Table 2. Band gap of some solids
Material	$E_g$ (eV)
Cu2ZnSn0.5Ge0.5S4	1.94
Cu2Tl2SnS4	1.4
CuRh2Se4	0
Cu2Te	1.04